| Material | Eg (eV) |
|---|---|
| BaGa2SnSe6 | 1.95 |
| UGa3 | 0 |